Bandgap
- PuPt3: 0 eV
- Nb5OPt3: 0 eV
- AlPt: 0 eV
- ThPt2B2C: 0 eV
- Zr5Pt3: 0 eV
- PtS: 0.64 eV